Experiments find that LaB6 (Pm-3m, for the 1s line, counted from the Fermi level, at 10 K, by x-ray photoemission, on a single crystal, for B) has a core-level binding energy of 188.2 eV. Experiment gives NiS (R3m, give or take 0.2, for the 2p3/2 line, counted from the Fermi level, by x-ray photoemission, on a mineral sample fractured in vacuum, for Ni) a core-level binding energy of 853.1 eV. Experiments find that PdTe (P63/mmc, roughly, for the 3d5/2 line, counted from the Fermi level, by x-ray photoemission, on a single crystal, for Te) has a core-level binding energy of 572.8 eV. Experiment gives GaAs (F-43m, for the 3d5/2 line, counted from the valence band's top, at room temperature, by x-ray photoemission, on a single crystal, for As) a core-level binding energy of 40.47 eV. Experiments find that FeP (Pnma, for the 2p3/2 line, counted from the Fermi level, by x-ray photoemission, on a polycrystal, for Fe) has a core-level binding energy of 706.9 eV. Experiment gives Co3Sn2S2 (R-3m, roughly, for the 2p3/2 line, counted from the Fermi level, below 30 K, by x-ray photoelectron spectroscopy, on a single crystal, for S) a core-level binding energy of 161.8 eV. Experiments find that SrTiO3 (Pm-3m, for the 2p3/2 line, counted from the valence band's top, by x-ray photoemission, on a Nb-doped single crystal, for Ti) has a core-level binding energy of 455.95 eV. Experiment gives MgB2 (P6/mmm, for the 1s line, counted from the Fermi level, at room temperature, by x-ray photoemission, on a film, for B) a core-level binding energy of 186.55 eV.